Some typical values of the energy gap are 0.24 eV for Ge3Bi2Te6, 2.27 eV for silver aluminium telluride (AgAlTe2), 2.42 eV for ZnSe0.91Te0.09, 1.47 eV for Tl2TeI6, 0.16 eV for PbBi0.4Sb1.6Te4, 0.08 eV for Ag2SnTe3, 1.3 eV for Ga2Se1.2Te1.8, 0 eV for Nb3Te, 0 eV for PtTe and 3.25 eV for tellurium trioxide (TeO3).